| Crystal | E_g (eV) |
|---|---|
| Ga0.85In0.15Se | 1.89 |
| SrGa2Te4 | 0.93 |